For TiS3, the energy gap is approximately 1.07 eV. CdCr2S4 (Eg = 1.6 eV) is a semiconductor. With an energy gap of around 2.6 eV, CsBa2SnS4Cl is a semiconductor. The conduction band of SnS1.4Se0.6 lies approximately 1.65 eV above its valence band. The energy gap of BiSI is approximately 1.63 eV. AgSb0.3Bi2.7S5 is a semiconductor whose energy gap is 0.6 eV. The energy gap of Tl2Sn(AsS3)2 (1.68 eV) is narrower than that of SnIn4S8 (2.0 eV). HfSiS is a metal, with no energy gap. Cu2CdGeS0.8Se3.2 is characterized by an energy gap of 1.45 eV.